$E_g$(HfGeTe4) = 0.6 eV. What is the bandgap of HfNCl? It is about 3.5 eV. The bandgap of HfV2 is 0 eV, as it is metallic. For Hf0.75Nb0.25, the bandgap is zero. For Hf3Fe(CuS4)2, $E_g$ = 0.22 eV. The bandgap in Hf2Se3S amounts to around 1.35 eV. HfOsP is a metal ($E_g$ = 0 eV). Take the bandgap of CsHfCuS3 to be 1.7 eV. HfRh3 is a metal ($E_g$ = 0 eV). HfZr2 is metallic, so its bandgap is 0 eV.